Band gap
- AgLu(MoO4)2: 3.08 eV
- Ba2CoO2Ag2Se2: 1.49 eV
- Sr2NiWO6: 3.17 eV
- La2Sn2O7: 4.5 eV
- CrNbO4: 2.39 eV
- NaRhO2: 1.8 eV